Measured properties

When Nb0.5Ta0.5S2 (R3m, 3-layer polytype) is measured, the unit cell is a = 3.34 Å, c = 17.83 Å.

When Sr2Pd0.95Fe0.05O3 (Immm, 295 K) is measured, the unit cell is a = 3.971 Å, b = 3.542 Å, c = 12.813 Å.

When RbBe2P3O10 (C2/c) is measured, the unit cell is 13.11 Å³ per atom.

When LaMnO3 (Pnma, powder, orthorhombic perovskite, a, setting) is measured, the unit cell is a = 5.539 Å.

When CrC4NO5 (P-1) is measured, the unit cell is 15.84 Å³ per atom.

Researchers measured ErCoH8C6N6O4 (Cmcm, 300 K) and found that its unit cell is a = 7.277 Å, b = 12.648 Å, c = 13.48 Å, 11.93 Å³ per atom.

Researchers measured Na2BeSi4H8O14 (P212121, 293 K) and found that its unit cell is a = 9.748 Å, b = 10.133 Å, c = 11.954 Å, 10.18 Å³ per atom.

When Pr2TeO2 (I4/mmm) is measured, the unit cell is c = 12.858 Å.

When KCeF4 (Fm-3m) is measured, the unit cell is a = 5.901 Å.

When CsNpCuS3 (Cmcm, 100 K) is measured, the unit cell is a = 3.964 Å, b = 15.162 Å, c = 10.203 Å.

When Ag2Mo2O7 (P-1, powder, 295 K) is measured, the unit cell is a = 6.097 Å, b = 7.507 Å, c = 7.678 Å.

When Li2Mn0.9Ru0.1O3 (C2/m) is measured, the unit cell is a = 4.946 Å, b = 8.592 Å, c = 5.048 Å.

Researchers measured Lu5Ir2 (C2/c) and found that its unit cell is 23.72 Å³ per atom.

When YbAg (Pm-3m) is measured, the unit cell is a = 3.679 Å, 24.89 Å³ per atom.

When WSi2 (I4/mmm, powder, tetragonal MoSi2-type) is measured, the unit cell is a = 3.214 Å, c = 7.831 Å.

When CeMn3V4O12 (Im-3, powder) is measured, the unit cell is a = 7.47 Å.